Laboratory data

CeFe4P12 (Im-3, filled skutterudite, cubic, 297 K) by measurement -> unit cell a = 7.792 Å
ErHO (Fm-3m) by measurement -> unit cell a = 5.247 Å
ZnAu3 (I41/acd) by measurement -> unit cell a = 5.586 Å, c = 33.4 Å, 16.28 Å³ per atom
Ta5Si3 (P63/mcm) by measurement -> unit cell c = 5.212 Å
MnH4C6N2Cl2 (Pnma, 298 K) by measurement -> unit cell a = 16.534 Å, b = 3.693 Å, c = 14.46 Å, 14.72 Å³ per atom
CuH8C5NClO2F2 (P21/c, 10 K) by measurement -> unit cell 10.57 Å³ per atom
AgH4C2S2N3 (P21/c) by measurement -> unit cell 14.31 Å³ per atom
CaAgP (P-62m, powder) by measurement -> unit cell a = 7.045 Å, c = 4.174 Å
SmFe10V2 (I4/mmm) by measurement -> unit cell a = 8.528 Å, c = 4.77 Å
C13H8 (P-1, 123 K) by measurement -> unit cell 9.36 Å³ per atom
ZnPtF6 (R-3) by measurement -> unit cell a = 4.98 Å, c = 13.82 Å
Na2C3O7N4H4 (C2/c, 296 K) by measurement -> unit cell 10.78 Å³ per atom
Zr5Sn3 (P63/mcm, powder, hexagonal Mn5Si3-type) by measurement -> unit cell a = 8.461 Å, c = 5.777 Å
KMo3O9 (C2/m) by measurement -> unit cell 13.59 Å³ per atom
Ta2Co (I4/mcm) by measurement -> unit cell a = 6.116 Å, c = 4.969 Å, 15.49 Å³ per atom
GdAg (Pm-3m) by measurement -> unit cell a = 3.64 Å, 24.11 Å³ per atom